Table 3. Band gap of some solids
Material	Eg (eV)
PdSn	0
V3Sn	0
Na2ZnSn2S6	2.71
K2Sn2S8	2.16
SnCl2	3.9
Pb0.85Sn0.15Te	0.11